Band gap
- CsInSe2: 2.81 eV
- CsEuAsS3: 2.0 eV